The band gap of YRu2B2C is 0 eV, as it is metallic. The band gap of NbB is 0 eV, as it is metallic. What is the band gap of YB2C2? It has none, as it is a metal. Cd12Ge17B8O58's band gap is about 4.27 eV.